ZnFe4CoO8
Band gap: 1.31 eV

cobalt monoaluminide
Band gap: 0 eV

tricobalt boride
Band gap: 0 eV

Ti3Co
Band gap: 0 eV

cobalt diphosphide
Band gap: 0.34 eV

cobaltic oxide
Band gap: 1.8 eV

chromium germanium carbide (Cr2GeC)
Band gap: 0 eV

dichromium trisulfide
Band gap: 0.9 eV

La2CrO6
Band gap: 2.39 eV

lead chromate
Band gap: 2.3 eV